The band gap of nickel cobalt sulfide is 0 eV, as it is metallic. Consider potassium nickel trifluoride (KNiF3), which has a band gap of 6.2 eV. Cesium nickel chloride (CsNiCl3) has a band gap of 3.51 eV. The band gap of NpNiSi2 is 0 eV, as it is metallic.